Going from Cs2SnI5.28Cl0.72 to TlGaSn₂Se₆, the energy gap rises from 1.38 eV to 1.86 eV.

Rubidium hexachlorostannate exhibits an energy gap of 4.42 eV.

Take the energy gap of KInSnS₄ to be 2.3 eV.